Table 6. Band gap of some solids
Material	$E_g$ (eV)
BiCoO3	1.7
PdCoO2	0